Hg₃Mg₅ has a band gap of 0 eV. It is a metal.

$E_g$(MgAl₂S₄) = 4.14 eV.

With a band gap of around 3.5 eV, MgTe is a wide-gap material.

MgSiP₂'s band gap is 2.03 eV.

Mg₃Sb₂ is known to have a band gap of 0.82 eV.

Mg₃P₂ is a semiconductor with a band gap of 1.6 eV.

Mg₂Cu has no band gap: it is a metal.

For Ca₅Mg₄(VO₄)₆, $E_g$ = 2.59 eV.

The band gap in Ca0.98Mg0.02TiO3 amounts to around 3.44 eV.

MgO is an insulator. Its band gap is approximately 7.8 eV.